Naphthalene (C₁₀H₈) has a bandgap of 5.0 eV.

C₂₂H₁₈NPCuI is known to have a bandgap of about 2.3 eV.